BiOIO3 is a wide-gap material with a band gap of approximately 3.2 eV.

The valence and conduction bands of Ni3(PO4)2 are separated by around 4.74 eV.

The band gap in Sr18Ge9O5S31 amounts to 3.61 eV.

The band gap of NiAg2O2 is 0 eV, as it is metallic.

PdRhO2 is a metallic conductor, and has no band gap.

Eu2SiO4 has a band gap of around 2.5 eV.

Going from YbMnO3 to LaOCuS, the band gap rises from 1.35 eV to 3.1 eV.

La2CaB10O19 has a band gap of 8.3 eV.

The valence and conduction bands of KTaO3 (perovskite) are separated by about 3.57 eV.